Experimental results

VS2 (P-3m1, monolayer, 1T (octahedral), phase I, 300 K) | measured | unit cell a = 3.17 Å
CeRh0.75Co0.25In5 (P4/mmm) | measured | unit cell a = 4.646 Å, c = 7.545 Å
C5H5N3O (P-1, powder, 295 K) | measured | unit cell a = 5.216 Å, b = 5.723 Å, c = 9.926 Å
SnBi4Te7 (P-3m1) | measured | unit cell a = 4.392 Å, c = 23.99 Å
TaSe2 (Fmm2) | measured | unit cell a = 3.421 Å, b = 24.341 Å, c = 5.97 Å, 41.43 Å³ per atom
NiHg (P4/mmm) | measured | unit cell a = 2.984 Å, c = 3.14 Å, 13.98 Å³ per atom
ZrO2 (Fm-3m) | measured | unit cell a = 5.143 Å, 11.34 Å³ per atom
K3Sb (Fm-3m) | measured | unit cell a = 8.49 Å
Sc (P63/mmc) | measured | unit cell a = 3.309 Å, c = 5.273 Å
CoH12C4O9 (C2/c, 166 K) | measured | unit cell 8.81 Å³ per atom
CuIn5S8 (Fd-3m) | measured | unit cell a = 10.682 Å
CsFe2Se3 (Cmcm) | measured | unit cell a = 9.834 Å, b = 11.828 Å, c = 5.673 Å
Ag2F (P-3m1) | measured | unit cell a = 3 Å, c = 5.74 Å, 14.91 Å³ per atom
TbInO3 (P63cm, 273 K) | measured | unit cell a = 6.309 Å, c = 12.307 Å, 14.14 Å³ per atom
NdS (Fm-3m, powder) | measured | unit cell a = 5.694 Å
Na3Li3Al2F12 (Ia-3d) | measured | unit cell a = 12.122 Å, 11.13 Å³ per atom
NaNO3 (R-3c) | measured | unit cell a = 5.066 Å, c = 16.808 Å, 12.45 Å³ per atom
ZrS2 (P-3m1, trigonal layered 1T) | measured | unit cell a = 3.663 Å, c = 5.821 Å
LaSeF (P4/nmm, powder) | measured | unit cell a = 4.14 Å, c = 7.17 Å
RbMnAs (P4/nmm, powder, 10.6 K) | measured | unit cell c = 8.064 Å
Ge0.974Si0.026O2 (P3221, 295 K) | measured | unit cell a = 4.983 Å, c = 5.634 Å
Cu2Zn0.7Mg0.3SnS4 (I-4, film) | measured | unit cell a = 5.442 Å, c = 10.929 Å
Sn4Pd (Aea2) | measured | unit cell a = 6.389 Å, b = 6.441 Å, c = 11.446 Å, 23.55 Å³ per atom
Ca3HfSi2O9 (P21/c) | measured | unit cell 12.97 Å³ per atom
NaFe3H6S2O14 (R-3m) | measured | unit cell a = 7.315 Å, c = 16.587 Å, 9.86 Å³ per atom
Al2SiO4F2 (Pnma) | measured | unit cell a = 8.834 Å, b = 8.387 Å, c = 4.663 Å, 9.60 Å³ per atom
K6Sn3As5 (Pmmn) | measured | unit cell a = 10.728 Å, b = 14.8 Å, c = 10.934 Å, 31.00 Å³ per atom
Mn3Cu0.5In0.5N0.83 (Pm-3m, 295 K) | measured | unit cell a = 3.95 Å
YBi (Fm-3m) | measured | unit cell a = 6.261 Å
Nb(FeGe)6 (P6/mmm, powder) | measured | unit cell a = 5.032 Å, c = 8.047 Å
LiMnO2 (Pmmn) | measured | unit cell a = 2.811 Å, b = 4.58 Å, c = 5.755 Å, 9.26 Å³ per atom
Na2Pr4Cl9O2 (P21/m) | measured | unit cell 24.35 Å³ per atom